| Crystal | $E_g$ (eV) |
|---|---|
| Sr2FeGe2S6O | 2.24 |
| lead germanate (Pb5Ge3O11) | 3.2 |
| bismuth titanate niobate (Bi3TiNbO9) | 3.1 |
| KSc(SeO3)2 | 5.4 |
| Sr4V2(Se2O7)3 | 2.66 |
| silver orthoarsenate | 1.55 |